Some typical values of the band gap are 3.1 eV for Cs2NaScI6, 1.74 eV for Cd2P3I, 2.1 eV for Fe(IO3)3, 1.43 eV for Cs2SnI3Br3, 0 eV for La2C2I2 and 2.62 eV for Cs2SnI2Cl2.